ThPS has a band gap of 0 eV. It is a metal.

The accepted value for the band gap of Cu2WS4 is 2.1 eV.

Bi2S3 is characterized by a band gap of approximately 1.3 eV.

LiMo6S8 has no band gap: it is a metal.

How wide is the band gap in ZnIn2S4 (hexagonal)? It's 2.29 eV.

ZnSc2S4 is a semiconductor whose band gap is 2.1 eV.